Q: What unit cell has been measured for CaH8Cl2O4 (P21/c)?
A: 13.04 Å³ per atom.

Q: What unit cell has been measured for Cs2Cu3SnF12 (P21/c, powder, monoclinic low-temperature phase, P21/n setting, 25 K)?
A: a = 7.891 Å, b = 7.085 Å, c = 10.566 Å.

Task: give the experimental result for AsS (P21/c, 293 K).
Answer: unit cell 24.99 Å³ per atom

Task: give the experimental result for KPH4C2O6 (P21).
Answer: unit cell 10.99 Å³ per atom

Task: give the experimental result for BaV2Cu3(HO5)2 (C2/m, powder).
Answer: unit cell a = 10.273 Å, b = 5.907 Å, c = 7.721 Å

Task: give the experimental result for YCu5.63Ga6.37 (I4/mmm, 298 K).
Answer: unit cell a = 8.61 Å, c = 5.172 Å

Task: give the experimental result for Ti4.896Si2.848Al0.256 (P63/mcm).
Answer: unit cell a = 7.464 Å, c = 5.152 Å

Q: What unit cell has been measured for La2O3Mn2Se2 (I4/mmm, powder, tetragonal 2322 layered oxyselenide, 300 K)?
A: a = 4.133 Å, c = 18.822 Å.

Q: What unit cell has been measured for Ti3Al0.43Sn0.57C2 (P63/mmc)?
A: a = 3.111 Å, c = 18.618 Å.

Task: give the experimental result for Ru3W2 (P63/mmc).
Answer: unit cell a = 2.751 Å, c = 4.41 Å

Q: What unit cell has been measured for C4H7O2 (P1, 296 K)?
A: 8.53 Å³ per atom.

Q: What unit cell has been measured for NaH3CPO3 (P21/c, 293 K)?
A: 11.04 Å³ per atom.